Laboratory data

LaFe11.4Si1.6H1.6 (Fm-3c, powder, cubic NaZn13-type, 14 K) | measured | mean speed of sound 3.12 km/s
PbSe (Fm-3m, polycrystal, 295 K) | measured | mean speed of sound 1.805 km/s
Al2SiO5 (Pnnm) | measured | mean speed of sound 6.204 km/s
Pb0.2Sn0.8Se0.2Te0.8 (Fm-3m) | measured | mean speed of sound 2.013 km/s
Fe1.01Se (P4/nmm, powder, tetragonal PbO-type, 296 K) | measured | mean speed of sound 2.05 km/s
Pb0.6Sn0.4Se0.6Te0.4 (Fm-3m) | measured | mean speed of sound 1.963 km/s
Hf3Co(CuS4)2 (Fd-3m, 298 K) | measured | mean speed of sound 2.427 km/s
LaFe11.4Si1.6H1.6 (Fm-3c, powder, cubic NaZn13-type, 300 K) | measured | mean speed of sound 3.03 km/s
KMgF3 (Pm-3m, 295 K) | measured | mean speed of sound 4.29 km/s
Pb0.3Sn0.7Se0.3Te0.7 (Fm-3m) | measured | mean speed of sound 1.967 km/s
Cu0.2Ag0.8InTe2 (I-42d, 295 K) | measured | mean speed of sound 1.765 km/s
NaCdSb (Pnma, polycrystal) | measured | mean speed of sound 1.743 km/s
Cu4Sn7S16 (R-3m, polycrystal, 99% dense, 295 K) | measured | mean speed of sound 2.775 km/s
PbTe (Fm-3m) | measured | mean speed of sound 1.924 km/s
Nb0.8CoSb (F-43m, 98% dense, 295 K) | measured | mean speed of sound 3.312 km/s
Ag8SiS6 (Pna21, polycrystal, 300 K) | measured | mean speed of sound 1.487 km/s
Mg (P63/mmc) | measured | mean speed of sound 3.409 km/s
Zr0.7Ti0.3 (P63/mmc, 298 K) | measured | mean speed of sound 2.684 km/s
AlN (P63mc) | measured | mean speed of sound 7.092 km/s
AgInTe2 (I-42d, polycrystal) | measured | mean speed of sound 1.704 km/s
ZrCoBi (F-43m, polycrystal) | measured | mean speed of sound 2.8 km/s
CuInSe2 (I-42d) | measured | mean speed of sound 2.338 km/s